CuSe3Br has a band gap of 2.0 eV.

SnSe0.7Te0.3 has a band gap of 0.64 eV.

ZrSe3 and RbSc(SeO3)2 have band gaps of 1.1 and 4.9 eV, respectively.

The band gap of Hg3AsSe4I is 2.13 eV.

It takes 3.17 eV to lift an electron across the band gap of PbSeO3.